gadolinium titanate
Energy gap: 3.5 eV

TmV₂BiO₈
Energy gap: 2.61 eV

strontium gallate
Energy gap: 4.7 eV

Pb₂Se₂O₇
Energy gap: 3.49 eV

gallium phosphate
Energy gap: 7.1 eV

NaH₄C₃N₃O₄
Energy gap: 5.06 eV

gadolinium stannate
Energy gap: 4.9 eV

cerium vanadate
Energy gap: 1.8 eV

Y₂InSbO₇
Energy gap: 2.62 eV

scandia (Sc₂O₃)
Energy gap: 6.0 eV